{"formula": "Pt (Fm-3m, 300 K): Pressure coefficient of the electrical resistance of a platinum wire, (1/R0) dR/dP, at 300 K, from a linear fit over 0 to 70 MPa of hydrostatic pressure; negative means the resistance falls under pressure (resistance, not corrected for the wire's change of size; shorter of two wires)", "source": "experimental", "value [1e-5 1/MPa]": -2.02}